Ti0.96Cu0.04O2 has a 3.06 eV band gap.

Take the band gap of La5Cu6O4S7 to be around 2.0 eV.

U3Cu3Sn4 has no band gap: it is a metal.

How wide is the band gap in Cu2HgGeS4? It's 1.6 eV.